E_g(lithium gallium sulfide) = 4.15 eV.

The band gap of Ga₃Zr₅ is 0 eV, as it is metallic.

AgCd₂GaSe₄ is a semiconductor. Its band gap is 1.7 eV.

The band gap of Ga₂O₃ (β) is around 4.85 eV.

TlGaSnSe₄ is a semiconductor. Its band gap is 1.95 eV.

Lithium metagallate (LiGaO₂) possesses a band gap of around 5.6 eV.

The valence and conduction bands of Dy₃GaS₆ are separated by about 2.8 eV.

The accepted value for the band gap of lithium gallium telluride (LiGaTe₂) is 2.31 eV.

GaPt is a metal, with no band gap.

NGO is a wide-gap material. Its band gap is approximately 3.8 eV.